- FeB4 (Pnnm): Pressure derivative of the bulk modulus, K' = dK/dP at zero pressure (positive: stiffens under compression), from a third-order Birch-Murnaghan fit of unit-cell volume against pressure up to about 40 GPa at room temperature, with K0 = 252(5) GPa; uncertainty 0.3: value (experimental) 3.5 1
- Re2C (P63/mmc): K' from third-order Birch-Murnaghan fit to measured P-V data: value (experimental) 5 1